TaIrGe has a 1.64 eV band gap.

Take the band gap of ZrIrSb to be about 1.9 eV.

UIr₃ is metallic, so its band gap is 0 eV.

Another example is In(PO₃)₃, with a band gap of approximately 5.6 eV.